Band gap
- Al8Fe4Np: 0 eV
- Cs2FeP2Se6: 2.02 eV